With a band gap of about 5.6 eV, Cs₂HfCl₆ is an insulator.

The conduction band of Cs3Bi0.4Sb1.6Br9 lies about 2.47 eV above its valence band.

For Cs₃Bi, the band gap is about 0.5 eV.

Cs3Bi1.2Sb0.8Br9 is a semiconductor. Its band gap is about 2.47 eV.